La(FeP)₂ is metallic, so its bandgap is 0 eV. Mo₄P₃ is metallic, so its bandgap is 0 eV. What is the bandgap of Cd₂P₃Cl? It is 1.87 eV. What is the bandgap of dimanganese phosphide? It has none, as it is a metal. With a bandgap of 2.12 eV, P₂Pd₃S₈ is a semiconductor. Consider tricadmium diphosphide, which has a bandgap of 0.55 eV.